KCaF3 has a band gap of approximately 10.86 eV. What is the band gap of BaBrF? It is 8.3 eV.